Another example is KSc(SeO3)2, with a bandgap of around 5.4 eV. The bandgap of potassium trivanadate (1.91 eV) is narrower than that of KY(WO4)2 (4.3 eV). Consider potassium trifluoronickelate (KNiF3), which has a bandgap of 6.2 eV.